Ag2SrGeS4
Energy gap: 1.73 eV

Cu0.75Ag0.2InTe2
Energy gap: 0.93 eV